Forbidden gap
- Bi2TeO5: 3.21 eV
- NaBiMoWO8: 3.24 eV
- BiSI: 1.63 eV
- La4Bi3: 0 eV
- Tl3Bi3(PS4)4: 1.88 eV
- Bi0.6Dy0.4VO4: 2.62 eV